The band gap of Li3CaMnN3 (1.19 eV) is narrower than that of LiCdP (1.3 eV).

Cu0.11Li0.89GaO2 and Li4GeS4 have band gaps of 3.0 and 4.13 eV, respectively.

LiMn2O4 is characterized by a band gap of 1.2 eV.

Li2MgGeO4 is an insulator. Its band gap is about 5.47 eV.

The band gap of Li3N (2.2 eV) is narrower than that of Li2GeO3 (6.0 eV).

The band gap of Li2W2O7 (4.03 eV) is narrower than that of LiBaF3 (9.8 eV).